Measured properties

- SiC (P63mc, 4H polytype): E2(TO) shift per biaxial stress: value (measured) -3.1 cm-1/GPa
- Bi2Se3 (C2/m): Pressure coefficient of the Ag(9) Raman mode (192 cm-1 at 9.8 GPa) of monoclinic C2/m beta-Bi2Se3 between about 10 and 19 GPa at room temperature; positive means the frequency rises with pressure: value (measured) 1.95 cm-1/GPa